Measured properties

compound	unit cell (measured)
SmBi2IO4 (P4/mmm)	a = 3.94 Å, c = 9.6 Å, 18.6 Å³ per atom
KCrF3 (I4/mcm, powder, tetragonal perovskite, 300 K)	a = 6.05 Å, c = 8.02 Å
Cu2Zn0.6Mg0.4SnS4 (I-4, film)	a = 5.43 Å, c = 10.93 Å
Lu2PdGe6 (Cmce)	a = 8.07 Å, b = 7.98 Å, c = 21.32 Å
HfPtGe (Pnma)	a = 6.6 Å, b = 3.95 Å, c = 7.62 Å
Cu3Au (Pm-3m)	a = 3.75 Å, 13.2 Å³ per atom
ZrSnF6 (P2/c, 295 K)	13.8 Å³ per atom
Pd5AlI2 (I4/mmm, tetragonal van der Waals layered, 101 K)	a = 4.03 Å, c = 19.47 Å
LaNi5 (P6/mmm)	a = 5.01 Å, c = 3.98 Å, 14.4 Å³ per atom
NdH2SO5F (P21/c, 293 K)	10.6 Å³ per atom
MgB1.9C0.1 (P6/mmm)	a = 3.06 Å, c = 3.52 Å
KCd4As3 (R-3m, 200 K)	a = 4.47 Å, c = 35.91 Å, 25.9 Å³ per atom
C10H5FN2 (P-1, 293 K)	11.8 Å³ per atom
Na2SbSO4F3 (Cmce)	a = 15.11 Å, b = 7.16 Å, c = 11.05 Å, 13.6 Å³ per atom
KNaP2H2O7 (P-1)	13.0 Å³ per atom
Ba3Tb2O5Cl2 (I4/mmm, 200 K)	a = 4.43 Å, c = 24.77 Å